It takes 2.3 eV to lift an electron across the band gap of Nb2SnO6.

For In(OH)3, the band gap is 5.15 eV.

Hg(CNO)2's band gap is approximately 4.4 eV.

CsNbWO6 exhibits a band gap of around 3.5 eV.